What is the band gap of Sr0.95La0.05TiO3? It is about 3.02 eV.

SrNb₂V₂O₁₁ is a semiconductor. Its band gap is approximately 2.01 eV.

Sr0.98Ba0.02SnO3 possesses a band gap of 3.97 eV.

What is the band gap of SrTa₂O₆ (orthorhombic)? It is approximately 4.4 eV.

Sr2F2Bi0.667S2 has a band gap of 1.85 eV.

Ag₂SrGeS₄ has a band gap of 1.73 eV.

Sr(ZnSb)₂ and strontium hexaaluminate (SrAl₁₂O₁₉) have band gaps of 0.27 and 7.6 eV, respectively.

The band gap of strontium tetraborate is 10.33 eV.

The accepted value for the band gap of Sr₃Fe₂Cl₂O₅ is around 2.2 eV.